The accepted value for the bandgap of BaCoSO is 1.3 eV.

Rb₂Hg₆S₇ is a semiconductor whose bandgap is 1.55 eV.

It takes 3.1 eV to lift an electron across the bandgap of SrY₂S₄.

With a bandgap of 4.1 eV, aluminum sulfide is a wide-gap material.